The conduction band of platinous sulfide lies 0.64 eV above its valence band.

What is the gap of SnS0.8Se1.2? It is 1.53 eV.

CrTa3S6 is metallic, so its gap is 0 eV.

For tin disulfide (SnS2), E_g = 2.2 eV.

Tl3TaS4 has a wider gap (2.6 eV) than CuHgSCl (1.52 eV).